Band gap
- Gd2TiZnO6: 3.8 eV
- Gd2SO2: 4.6 eV
- Gd3Ga3Al2O12: 5.96 eV
- Gd: 0 eV
- GdAlO3: 7.08 eV
- Gd2CCl2: 0.39 eV